The band gap is 1.47 eV for Cu2ZnSiTe4, 1.8 eV for ZnCe6Si2S14, 1.19 eV for Cu2ZnSnS0.92Se3.08 and 4.05 eV for Sr2Ni0.2Zn0.8TeO6.